Band gap
- Cs2SnCl5.6Br0.4: 3.87 eV
- Cs2TeBr4I2: 1.73 eV
- CsMg0.25W1.75O6: 3.5 eV
- K2CsSb: 1.0 eV